Experimental results

composition	Curie-Weiss temperature (measured) [K]
EuIn2P2 (P63/mmc, in the basal plane, by magnetic susceptibility, on a single crystal)	26
GaV4S8 (F-43m, fitted from 44 to 100 K, from the magnetic susceptibility, on a single crystal)	-29
PbCu(SO4)(OH)2 (P21/m, from the ²⁰⁷Pb NMR shift, on a natural single crystal)	27
CeRhSi3 (I4mm)	-128
Tb2Sn2O7 (Fd-3m, roughly, from the inverse susceptibility)	-12
TbMg2Cu9 (P63/mmc, a mean over directions, from the magnetic susceptibility, on a single crystal)	5
Sr2MnWO6 (P21/c)	-71
MnPSe3 (R-3, along c, from susceptibility above 150 K, on a single crystal)	-192.1
Ho2CoGa8 (P4/mmm, a mean over directions, from the magnetic susceptibility, on a single crystal, for Ho)	-12.9
NdTe3 (Cmcm, by a Curie–Weiss fit, on a single crystal)	-8.26
Ca3FeRhO6 (R-3c, by magnetic susceptibility, on a polycrystal, for Fe)	-20
EuPd2As2 (I4/mmm, along c, from the magnetic susceptibility, on a single crystal)	-32.8
NaCr(SiO3)2 (C2/c, from the magnetic susceptibility, on a polycrystal)	-0.25
Sc2MnSe4 (Fd-3m, by magnetic susceptibility, on a polycrystal)	-18.4
GdRh3C (Pm-3m, from the magnetic susceptibility, on a polycrystal)	3
K2MnSe2O6 (R-3m, in the basal plane, with the field along a, from the magnetic susceptibility, on a single crystal)	-29.1
EuZnGe (P63/mmc, in the basal plane, from the inverse magnetic susceptibility, on a single crystal)	15.7
TbPtIn (P-62m, give or take 3.1, along c, from the magnetic susceptibility, on a single crystal)	29.2
Mn3TeO6 (R-3)	-120
Ni3V2O8 (Cmce, give or take 2, along a, from the magnetic susceptibility, on a single crystal)	-17
EuCo2P2 (I4/mmm, in the basal plane, by magnetic susceptibility, on a single crystal, for Eu)	23
La2NaOsO6 (P21/c, from the magnetic susceptibility)	-74
CeSiRu (P4/nmm, from the magnetic susceptibility, on a polycrystal)	-90
Y2Mn2O7 (Fd-3m, by magnetic susceptibility, on a powder)	52.2
EuIrAl4Si2 (P4/mmm, along c, from the magnetic susceptibility, on a single crystal, for Eu)	9.2
ZnCr2O4 (Fd-3m, from the magnetic susceptibility, on a polycrystal)	-398
FeAgO2 (R-3m, from the magnetic susceptibility, on a polycrystal)	-139
HoTaO4 (C2/c, fitted from 50 to 300 K, by magnetic susceptibility, on a polycrystal)	-7.84
MnB (Pnma, from the paramagnetic susceptibility, on a polycrystal)	579
EuCo2P2 (I4/mmm, a mean over directions, by magnetic susceptibility, on a single crystal, for Eu)	21.4